Consider YPdBi, which has a bandgap of around 0.1 eV. The bandgap of ZrBe13 is 0 eV, as it is metallic. The bandgap of Cd0.99Be0.01Te (1.53 eV) is narrower than that of RbBe2BO3F2 (8.18 eV).